formula, source, value [cm-1]
"CaF2 (Fm-3m): Magnitude of the cubic crystal-field splitting 10Dq between the e and t2 3d levels of dilute, eightfold-coordinated Mn2+ on a Ca site in CaF2, from its optical d-d spectrum", experimental, 4250
"Ga2O3 (R-3c, film): Frequency of the second-lowest Eu infrared TO phonon of corundum Ga2O3 with no Al; the reference for a series in which it rises as Al replaces Ga", experimental, 332.4
"C (Fd-3m): Wavenumber of the infrared absorption mode that appears when trace silicon (at least 1 ppm) is added to diamond and is absent without it, tentatively assigned to a vibration of the carbon atoms around substitutional Si; slightly above diamond's zone-centre phonon", experimental, 1338
"WS2 (P63/mmc, nanostructure, 19 layers): Frequency of the in-plane E2g Raman mode in 2H WS1.76Te0.24 (12% of S replaced by Te), lowered from 353.2 cm-1 in pure WS2 flakes prepared in the same way", experimental, 352.5